Some typical values of the energy gap are 5.6 eV for cesium hafnium chloride (Cs₂HfCl₆), 2.88 eV for CsPbBrCl₂, 1.41 eV for CsCu₅S₃, 2.81 eV for Cs₂Hg₃S₄, 2.36 eV for Cs₂InAgBr₆, 1.47 eV for CsNiI₃, 2.5 eV for caesium auride, 4.37 eV for Cs₄PbCl₆, 2.5 eV for Cs₂Tl₂Cl₆ and 2.64 eV for Cs₂NaVCl₆.